Consider magnesium metaniobate, which has a band gap of 4.2 eV. Niobium(IV) selenide (NbSe2) has a band gap of 0 eV. It is a metal.